Reported measurements

[measured] UNiSn (F-43m, roughly, of the U moments, for U): Néel temperature = 43 K
[measured] GeV4S8 (Imm2, from the heat capacity on cooling, on a single crystal): Néel temperature = 14.6 K
[measured] Cs3Fe2Cl9 (P63/mmc, roughly, by neutron diffraction, on a powder): Néel temperature = 5.4 K
[measured] TbTiGe (P4/nmm, by magnetisation measurements, on a single crystal): Néel temperature = 288 K
[measured] CeGeRh (Pnma, by resistivity and magnetic susceptibility): Néel temperature = 9.4 K
[measured] SmRh2Si2 (I4/mmm, of the Sm moments, by heat capacity, on a single crystal, for Sm): Néel temperature = 64 K
[measured] SmAu3Al7 (R-3c, by muon spin rotation, on single crystals): Néel temperature = 2.8 K
[measured] PrCo2Ge2 (I4/mmm, of the Pr moments, by magnetisation, resistivity and heat capacity, on a single crystal, for Pr): Néel temperature = 26.7 K